Yttrium oxysulfide (Y2O2S) (E_g = 4.7 eV) is a wide-gap material.

Sr3SiO's band gap is about 0.84 eV.

Consider copper cobaltite, which has a band gap of 1.38 eV.

For neptunium, the band gap is zero.